The bandgap in MnV₂O₆ amounts to 1.31 eV. What is the bandgap of Li₃SrMnN₃? It is 1.11 eV. NaMnPO₄'s bandgap is 5.18 eV. The bandgap of MnF₂ is 9.0 eV.